Table 9. Forbidden gap of some solids
Material	E_g (eV)
TmMo6Se8	0
Mo6Se8	0
lead oxymolybdate	4.25
AgMo6S8	0
SmMo6S8	0
IrMo3	0
vanadyl molybdate (VMoO5)	1.6
sodium molybdate (Na2MoO4)	4.57
Ni4Mo	0
molybdenum(IV) selenide (MoSe2)	1.1